Experimental results

Task: give the experimental result for H4C6Br2NCl (P21/c, 296 K).
Answer: unit cell 14.33 Å³ per atom

Q: What unit cell has been measured for LiSCN (Pnma)?
A: a = 12.151 Å, b = 3.736 Å.

Task: give the experimental result for Cu7S4 (Pnma).
Answer: unit cell a = 7.89 Å, b = 7.84 Å, c = 11.01 Å, 15.48 Å³ per atom

Q: What unit cell has been measured for NdIrP (I41md)?
A: a = 4.065 Å, c = 14.221 Å.

Task: give the experimental result for ThB2O5 (C2/c).
Answer: unit cell 12.59 Å³ per atom

Task: give the experimental result for NaBeSb (P63/mmc).
Answer: unit cell a = 4.144 Å, c = 9.32 Å

Task: give the experimental result for Sr0.066Bi2Se3 (R-3m, 295 K).
Answer: unit cell a = 4.143 Å, c = 28.563 Å

Q: What unit cell has been measured for Ti0.95W0.05C0.5N0.5 (Fm-3m)?
A: a = 4.28 Å.

Task: give the experimental result for Ce0.7Zr0.3O2 (P42/nmc).
Answer: unit cell a = 3.765 Å, c = 5.325 Å

Q: What unit cell has been measured for Nb14S5 (Pnma)?
A: a = 18.48 Å, b = 3.374 Å, c = 19.797 Å, 16.24 Å³ per atom.

Task: give the experimental result for MgAlB4 (P6/mmm, powder, 298 K).
Answer: unit cell a = 3.047 Å, c = 6.724 Å

Task: give the experimental result for PrMn2Si2 (I4/mmm).
Answer: unit cell a = 4.029 Å

Q: What unit cell has been measured for PH3O4 (P21/c, 295 K)?
A: 8.77 Å³ per atom.

Task: give the experimental result for GdCu2Si2 (I4/mmm).
Answer: unit cell a = 3.922 Å, c = 9.993 Å, 15.37 Å³ per atom

Q: What unit cell has been measured for Cu3Se2 (P-421m)?
A: a = 6.406 Å, c = 4.279 Å, 17.56 Å³ per atom.

Q: What unit cell has been measured for ScRhGe (Pnma, powder)?
A: b = 4.12 Å.